The band gap in ZnI2 amounts to 4.75 eV.

Take the band gap of Zn2InGaO5 to be approximately 3.23 eV.

Cu2.09Zn1.06Ge0.95Se4 is a semiconductor whose band gap is about 1.31 eV.

ZnTiO3 is a wide-gap material whose band gap is approximately 3.1 eV.

Cu2ZnSnS0.92Se3.08 has a band gap of 1.19 eV.

ZnSe0.91Te0.09 exhibits a band gap of 2.42 eV.